Reported measurements

compound & method & unit cell \\
\hline
Li2.7As0.7Se0.3 (Fm-3m) & experiment & a = 6.161 Å \\
Pu (P21/m, 294 K) & experiment & a = 6.183 Å, b = 4.822 Å, c = 10.963 Å \\
La7Au3 (P63mc, 295 K) & experiment & a = 10.573 Å \\
ZnAl2O4 (Fd-3m, powder, cubic spinel) & experiment & a = 8.092 Å \\
K2EuSiSe5 (P21/c, 171 K) & experiment & 28.44 Å³ per atom \\
Nb3RhSe6 (P6322) & experiment & a = 5.977 Å, c = 12.459 Å \\
Sr2Ge (Pnma) & experiment & a = 8.153 Å, b = 5.166 Å, c = 9.593 Å, 33.67 Å³ per atom \\
C8H5Br3FNO (P-1, 296 K) & experiment & 14.17 Å³ per atom \\
CaCuGe2O6 (P21/c, 200 K) & experiment & 11.73 Å³ per atom \\
NdN (Fm-3m) & experiment & a = 5.161 Å, 17.18 Å³ per atom \\
FeSe (P4/nmm, monolayer, tetragonal PbO-type) & experiment & a = 3.769 Å \\
TbAl9Fe4Si6 (P42/nmc, 298 K) & experiment & a = 8.718 Å, c = 15.171 Å, 14.41 Å³ per atom \\
C5H9Br5Cu2N2O (P-1, 295 K) & experiment & 14.60 Å³ per atom \\
NaHfCuSe3 (Pnma) & experiment & a = 13.46 Å, b = 3.828 Å, c = 10.247 Å, 22.00 Å³ per atom \\
Na2LiP3H8O13 (P-1) & experiment & 10.72 Å³ per atom \\
MnCO3 (R-3c, powder, rhodochrosite, hexagonal setting) & experiment & c = 15.689 Å \\
CaAs2H4O8 (P-1) & experiment & 10.99 Å³ per atom \\
Cr2GaC (P63/mmc, powder, 295 K) & experiment & a = 2.885 Å, c = 12.606 Å \\
Cs2TiBr6 (Fm-3m, nanostructure) & experiment & a = 10.706 Å \\
ScNi5 (P6/mmm) & experiment & a = 4.69 Å, c = 3.887 Å, 12.34 Å³ per atom \\
HfSe2 (P-3m1, CdI2-type layered hexagonal) & experiment & c = 6.146 Å \\
La4CdIr (F-43m, powder) & experiment & a = 14.273 Å \\
Y10Ir1.09Cd2.91 (P63/mmc) & experiment & c = 9.749 Å \\
GdPaO4 (Fm-3m) & experiment & a = 5.403 Å \\
Ge2RuC4Cl6O4 (P21/c) & experiment & 22.58 Å³ per atom \\
EuGe3Pt (I4mm, 293 K) & experiment & a = 4.463 Å, c = 10.062 Å, 20.05 Å³ per atom \\
C16H10CdCl2N10S2 (P-1, 298 K) & experiment & 13.09 Å³ per atom \\
KRhF6 (R-3, powder) & experiment & a = 7.46 Å \\
LiMgCrF6 (P42/mnm) & experiment & c = 9.017 Å \\
PuI3 (Cmcm, powder) & experiment & b = 13.95 Å \\
ZrNi2Sn (Fm-3m) & experiment & a = 6.276 Å, 15.45 Å³ per atom \\
MnO2 (P42/mnm) & experiment & a = 4.395 Å, c = 2.86 Å, 9.21 Å³ per atom \\